For AgBiI4, the band gap is 1.72 eV. For CuI, the band gap is 3.0 eV. C24H66N6O3Bi3I17 is a semiconductor. Its band gap is around 1.59 eV. The band gap is 6.2 eV in KI, against 1.33 eV in Rb2PtI6. Take the band gap of Sn2SbS1.5Se0.5I3 to be 1.55 eV. IrI3 is characterized by a band gap of 1.49 eV. BiOI possesses a band gap of 1.79 eV. Consider CsGeI3, which has a band gap of approximately 1.6 eV. Ag0.65Bi0.45I2 ($E_g$ = 1.5 eV) is a semiconductor.